ZrH1.96 (I4/mmm, 295 K) was studied experimentally, and its resistivity equals 24.7 μΩ cm.
Lu (P63/mmc, polycrystal, 295 K) was studied experimentally, and its resistivity equals 58.2 μΩ cm.